Reported measurements

According to lab measurements, ZnO (P63mc, on a single crystal) has a piezoelectric coefficient d33 of 12 pC/N.